Consider CsBaAsS4, which has a bandgap of 2.91 eV.

Tantalum nickel sulfide is known to have a bandgap of approximately 0.27 eV.

The valence and conduction bands of arsenic(III) sulfide are separated by around 2.5 eV.

What is the bandgap of cobalt sulfoantimonide? It is 0.69 eV.

AgSb0.3Bi2.7S5 is characterized by a bandgap of around 0.6 eV.

What is the bandgap of ZnEuGeS4? It is approximately 2.26 eV.